The energy gap of La3Ir3O11 (0.06 eV) is narrower than that of C30H38N2O2S2 (2.52 eV). The energy gap of manganese chromite is around 2.5 eV. It takes 3.1 eV to lift an electron across the energy gap of Bi12TiO20. The valence and conduction bands of lanthanum dititanate are separated by around 3.8 eV. Zinc manganese oxide (ZnMn2O4) is a semiconductor whose energy gap is 1.7 eV.